SnI4 (Pa-3, relative to SnO₂, by Mössbauer spectroscopy, on a powder, for Sn) | experimental | isomer shift 1.48 mm/s
FeGa3 (P42/mnm, against α-iron, at 300 K, by Mössbauer spectroscopy, on a powder, for Fe) | experimental | isomer shift 0.28 mm/s
SnS2 (P-3m1, against CaSnO₃, for Sn) | experimental | isomer shift 0.98 mm/s
BaFe2Se3 (Pnma, against α-iron, at room temperature, by Mössbauer spectroscopy, on a powder, for Fe) | experimental | isomer shift 0.504 mm/s
SnSO4 (Pnma, against CaSnO₃, at 78 K, by Mössbauer spectroscopy, on a powder, for Sn) | experimental | isomer shift 3.969 mm/s